For LaIrSi3, the band gap is zero. Ba2Si5N8 has a band gap of about 4.43 eV. Li2PbSiS4 has a 2.51 eV band gap. Consider Mn15Si26, which has a band gap of about 0.7 eV. Ir3Si5Y2 is a metal, with no band gap. U3Si2 is metallic, so its band gap is 0 eV. SiO2 is an insulator whose band gap is 9.0 eV. Ca3SiO has a 0.87 eV band gap. The band gap in Li2ZnSiS4 amounts to 3.9 eV. What is the band gap of CePd2Si2? It has none, as it is a metal.